What is the gap of CsCuPSe3? It is 2.44 eV.

Eg(P (black)) = 0.3 eV.

CeCd3P3 exhibits a gap of about 0.75 eV.

The accepted value for the gap of yttrium phosphide is around 1.0 eV.